| composition | value [%], measured |
|---|---|
| SiC (F-43m, powder): Decrease in volume when SiC changes from zinc blende to rocksalt (a = 3.812 A) at 67 GPa, as a percentage of the zinc blende volume at that pressure; positive means rocksalt is denser | 17.4 |
| RbCl (Fm-3m): Volume decrease of RbCl at the pressure-induced rock-salt to CsCl-type transition near 4.9 kbar, as a percentage of the rock-salt volume at the transition (positive means contraction), from volumetric measurement | 14.6 |